Laboratory data

compound	unit cell (measured)
Bi2Se3 (R-3m, film, 300 K)	c = 28.75 Å
TmAl7Au3 (R-3c)	a = 7.998 Å, c = 20.922 Å, 17.56 Å³ per atom
Ba6Li2P12Pb3O40 (P-1, 293 K)	14.18 Å³ per atom
InNi3N (Pm-3m, powder)	a = 3.862 Å
LaCr0.5Al0.5O3 (R-3c, rhombohedral perovskite, hexagonal setting, 300 K)	a = 5.438 Å, c = 13.203 Å
LuMnO3 (Pnma, powder, 298 K)	a = 5.789 Å, b = 7.297 Å, c = 5.199 Å
LiInW2O8 (C2/c, 293 K)	11.47 Å³ per atom
BaFe2(P2O7)2 (C2/c, 298 K)	a = 10.586 Å, b = 10.463 Å, c = 9.685 Å
LiAlSe2 (Pna21)	a = 6.823 Å, b = 8.266 Å, c = 6.524 Å
Na2HgO2 (I4/mmm)	a = 3.42 Å, c = 13.32 Å, 15.58 Å³ per atom
LiEu2IrO6 (P21/c)	a = 5.355 Å, b = 5.754 Å
Cs2Pb(MoO4)2 (C2/m, powder, alpha, monoclinic palmierite-related superstructure, 298 K)	a = 21.386 Å, b = 12.278 Å, c = 16.794 Å
Ba3BP3O12 (Ibca)	a = 7.066 Å, b = 14.268 Å, c = 22.159 Å, 14.70 Å³ per atom
CeMnSbO (P4/nmm)	a = 4.218 Å, c = 9.517 Å
Ce (Fm-3m)	a = 5.161 Å, 34.37 Å³ per atom
IrSbS (P213)	a = 6.025 Å